K2TiCu2S4 is a semiconductor whose band gap is 2.04 eV. The accepted value for the band gap of CuBi2O4 is 1.75 eV. It takes 2.4 eV to lift an electron across the band gap of KCuLa2S6. For CuGa0.95In0.05S2, the band gap is approximately 2.41 eV. How wide is the band gap in CuLaPbS3? It's 1.5 eV. The conduction band of ZnCu1.6Ag0.4SnSe4 lies 0.95 eV above its valence band.